Laboratory data

As measured, AlInCl4 (Pnma, 298 K) is found to have a unit cell of a = 10.937 Å, b = 7.052 Å, c = 9.267 Å, 29.78 Å³ per atom.
RbPH2O3 (P21/c, 150 K) was studied experimentally, and its unit cell equals 14.09 Å³ per atom.
As measured, AgHgSCl (P21/c) is found to have a unit cell of a = 4.515 Å, b = 6.773 Å, c = 12.758 Å.
As measured, MgMnGe (P4/nmm) is found to have a unit cell of a = 3.97 Å, c = 6.552 Å.
As measured, Hf2PbC (P63/mmc, powder) is found to have a unit cell of c = 14.47 Å.
Rb3Mo2Br9 (P63/mmc) was studied experimentally, and its unit cell equals a = 7.522 Å, c = 17.93 Å, 31.38 Å³ per atom.
N2H14ZnMo2C6O8S4 (P21, 93 K) was studied experimentally, and its unit cell equals 11.39 Å³ per atom.
As measured, BaV4O9 (P2/c, 293 K) is found to have a unit cell of 11.75 Å³ per atom.
YNi2.5Ga2.5 (P6/mmm) was studied experimentally, and its unit cell equals a = 8.845 Å, c = 4.076 Å.
Mg2V2O7 (P-1, powder) was studied experimentally, and its unit cell equals a = 4.928 Å, b = 5.416 Å, c = 10.67 Å.
PrMn2O5 (Pbam) was studied experimentally, and its unit cell equals a = 7.552 Å, b = 8.645 Å, c = 5.708 Å, 11.64 Å³ per atom.
MnS (F-43m) was studied experimentally, and its unit cell equals a = 5.6 Å, 21.95 Å³ per atom.
KCa4B3O9 (Ama2, 295 K) was studied experimentally, and its unit cell equals a = 10.635 Å, b = 11.517 Å, c = 6.519 Å, 11.74 Å³ per atom.
As measured, CsNd2Ag3Te5 (Cmcm, 293 K) is found to have a unit cell of a = 4.609 Å, b = 16.217 Å, c = 18.749 Å, 31.85 Å³ per atom.
CsP(HO2)2 (P21/m) was studied experimentally, and its unit cell equals a = 7.912 Å, b = 6.383 Å, c = 4.88 Å.
As measured, B2Pb4O7 (Aea2, 296 K) is found to have a unit cell of a = 15.46 Å, b = 10.805 Å, c = 9.945 Å, 15.97 Å³ per atom.
As measured, SmScO3 (Pnma) is found to have a unit cell of a = 5.762 Å, b = 7.967 Å, c = 5.534 Å, 12.70 Å³ per atom.
C32H44N2O6 (P-1, 100 K) was studied experimentally, and its unit cell equals a = 5.169 Å, b = 10.846 Å, c = 13.538 Å.
Ti2GeC (P63/mmc, powder) was studied experimentally, and its unit cell equals a = 3.079 Å.
As measured, Y3Sb4Au3 (I-43d) is found to have a unit cell of a = 9.818 Å, 23.66 Å³ per atom.
As measured, CH4O2N4 (P-1, 250 K) is found to have a unit cell of 9.61 Å³ per atom.
As measured, C12H22O6Zn (P-1, 100 K) is found to have a unit cell of 9.13 Å³ per atom.
TlCu6S4 (I4/mmm, powder, 300 K) was studied experimentally, and its unit cell equals a = 3.935 Å.
BaClF (P4/nmm) was studied experimentally, and its unit cell equals c = 7.225 Å.
As measured, Gd3Ni2In4 (P-6, powder) is found to have a unit cell of a = 7.698 Å, c = 3.807 Å.
As measured, K2ReCl6 (Fm-3m, powder, 120 K) is found to have a unit cell of a = 9.763 Å.
CuRh2Se4 (Fd-3m, powder, cubic spinel, 300 K) was studied experimentally, and its unit cell equals a = 10.264 Å.
TiCo0.1Ni0.9O3 (R-3) was studied experimentally, and its unit cell equals a = 5.031 Å, c = 13.821 Å.
MgO (Fm-3m) was studied experimentally, and its unit cell equals a = 4.21 Å, 9.33 Å³ per atom.
As measured, SbC4ClF10 (P21/c, 100 K) is found to have a unit cell of 15.18 Å³ per atom.
As measured, Rb4B9S9 (P-1) is found to have a unit cell of 22.12 Å³ per atom.
NdAgZnP2 (P-3m1) was studied experimentally, and its unit cell equals a = 4.158 Å, c = 6.74 Å.